The conduction band of CuPS3 lies about 2.2 eV above its valence band.

What is the forbidden gap of Ba2ZnS3? It is around 3.18 eV.

The forbidden gap of Tm2S3 is around 2.43 eV.

With a forbidden gap of around 2.8 eV, Dy3GaS6 is a semiconductor.